With a band gap of 2.17 eV, BaHfN2 is a semiconductor. C10H4N4S4 is a semiconductor whose band gap is 2.61 eV.